Experimental results

[lab-measured] MnPt0.5Ir0.5Sn (F-43m, cubic half-Heusler, 5 K): saturation moment per atom = 0.9267 μB
[lab-measured] Co2MnGe (Fm-3m, film, L2_1 full Heusler): saturation moment per atom = 1.255 μB
[lab-measured] LaMn0.85Ni0.15O3 (Pnma, 5 K): saturation moment per atom = 0.692 μB
[lab-measured] GaV4S8 (R3m, powder, rhombohedral distorted lacunar spinel, 1.5 K): saturation moment per atom = 0.06462 μB
[lab-measured] GdN (Fm-3m, film, rock salt, 10 K): saturation moment per atom = 3.75 μB
[lab-measured] Sb1.96Mn0.04Te (P-3m1, 2 K): saturation moment per atom = 0.02667 μB
[lab-measured] Ni1.5Mn1.5Sn (Fm-3m, 3 K): saturation moment per atom = 1 μB
[lab-measured] CrO2 (P42/mnm, powder, 5 K): saturation moment per atom = 0.63 μB
[lab-measured] UAsSe (P4/nmm, 4.2 K): saturation moment per atom = 0.43 μB
[lab-measured] Fe (Im-3m): saturation moment per atom = 2.22 μB
[lab-measured] LaCoPO (P4/nmm, powder, tetragonal ZrCuSiAs type (1111), 2 K): saturation moment per atom = 0.0825 μB
[lab-measured] La2NiMnO6 (P21/c, polycrystal, 5 K): saturation moment per atom = 0.424 μB